Measured properties

| formula | value [A], measured |
|---|---|
| Mg (P63/mmc, powder, 300 K): Lattice constant a of hcp Mg under a pressure of 9.2 GPa at 300 K (about 3.20 A at zero pressure) | 3.04 |
| CdO (Fm-3m, powder): Bowing parameter of the cubic lattice constant of Cd1-xCaxO over x = 0 to 1, from a quadratic fit in x; given as a magnitude, with the lattice constant lying below the linear Vegard's-law line | 0.03088 |
| Eu(SiIr)2 (I4/mmm, (001) face, 30 K): Spacing between the topmost Eu layer and the Si layer beneath it at the unreconstructed, inward-relaxed Eu-terminated (001) cleavage face of a bulk EuIr2Si2 crystal, at about 30 K (the spacing itself, not its change; uncertainty 0.03 A) | 1.22 |